Experimental results

Researchers measured NaH (Fm-3m, powder, cubic rock salt, 300 K) and found that its unit cell is a = 4.88 Å.
When CuFeS2 (I-42d, powder, chalcopyrite, tetragonal, 4.2 K) is measured, the unit cell is a = 5.29 Å, c = 10.42 Å.
When Cs2SiF6 (Fm-3m, powder, 298 K) is measured, the unit cell is a = 8.92 Å.
When NiI2 (P-3m1, film, 1 layer) is measured, the unit cell is a = 3.85 Å.
When SmFe4P12 (Im-3) is measured, the unit cell is a = 7.8 Å.
When CeMg3 (Fm-3m) is measured, the unit cell is a = 7.44 Å, 25.8 Å³ per atom.
Researchers measured Sr(GaRh)2 (Fddd) and found that its unit cell is a = 5.73 Å, b = 10.51 Å, c = 13.44 Å.
Researchers measured CrTe2 (P-3m1, film, 39 layers) and found that its unit cell is c = 6.13 Å.
When HfTaC2 (Fm-3m) is measured, the unit cell is a = 4.54 Å.
When GdF3 (Pnma, orthorhombic beta-YF3 type, Pnma setting, 293 K) is measured, the unit cell is a = 6.57 Å, b = 6.99 Å, c = 4.39 Å.
Researchers measured Fe4As5O13 (P-1) and found that its unit cell is 13.4 Å³ per atom.
Researchers measured H4C6INO2 (P21/c, 223 K) and found that its unit cell is 13.4 Å³ per atom.
When UAgTeO7 (Pbca, 296 K) is measured, the unit cell is a = 7.08 Å, b = 11.99 Å, c = 13.91 Å, 14.8 Å³ per atom.
Researchers measured C13H3F2N2S2 (P-1, 298 K) and found that its unit cell is 12.8 Å³ per atom.
Researchers measured CoCr2O4 (Fd-3m, powder) and found that its unit cell is a = 8.33 Å.
When GeTe (R3m, powder) is measured, the unit cell is a = 4.16 Å, c = 10.68 Å.